Bi₂Rb is a metal, with no band gap.

The band gap is 3.21 eV in Bi₂TeO₅, against 2.13 eV in Cs3Bi2Br4.44I4.56.

Yttrium bismuthide (YBi) is a metal ($E_g$ = 0 eV).

The accepted value for the band gap of Bi2Te1.584S1.416 is 0.2 eV.

Bi0.3Sb1.7Te3 is a narrow-gap material. Its band gap is 0.2 eV.